The accepted value for the band gap of Cs4CuSb2Cl12 is approximately 1.0 eV. The band gap in Ba1.724H2.447Cl amounts to 3.1 eV. How wide is the band gap in Cu(OH)Cl? It's approximately 2.4 eV. C18H10Cl2O2S2 is a semiconductor with a band gap of 2.08 eV.